AlPt3 (Pm-3m, film, 6 nm): Tetragonal distortion c/a (out-of-plane over in-plane lattice parameter; below 1 means flattened along [001]) of a 6 nm L12 Pt74Al26 (001) film under in-plane biaxial tension from MgO(001). The nominal mismatch is 7% tensile, but the film is not coherent with the substrate (4.21 Å): its measured in-plane a is 3.91 Å and its out-of-plane c is 3.84 Å by measurement -> value 0.98 dimensionless (c/a)